| Crystal | E_g (eV) |
|---|---|
| Ni3Se4 | 0 |
| Sr2Sb2Se3O2 | 1.72 |
| Sn3Se5S | 1.41 |
| Cu2.09Zn1.06Ge0.95Se4 | 1.31 |
| Cs2CdGe3Se8 | 2.49 |
| Pb2P2Se6 | 1.88 |